The conduction band of Ag₂SnTe₃ lies 0.08 eV above its valence band.

Tl₂InGaTe₄ and Sr2Ni0.4Zn0.6TeO6 have band gaps of 0.88 and 3.86 eV, respectively.

For cerium(III) telluride, Eg = 1.2 eV.